With a band gap of approximately 2.7 eV, BaSF is a semiconductor. SrEr2S4 has a 3.54 eV band gap.